Li2PdO3 is a semiconductor. Its gap is 2.29 eV.

Another example is Li2O2, with a gap of 3.0 eV.

LiH3(SeO3)2's gap is around 4.9 eV.

How wide is the gap in Li2CdSnS4? It's around 3.26 eV.

The accepted value for the gap of Li2PbGeS4 is about 2.41 eV.

Another example is Li3N, with a gap of about 2.2 eV.

For LiNiO2, the gap is 0.4 eV.

$E_g$(Li2Mg2Ge2S6) = 3.18 eV.

LiMo6Se8 has a gap of 0 eV. It is a metal.

The gap in Li2Ti6O13 amounts to 3.52 eV.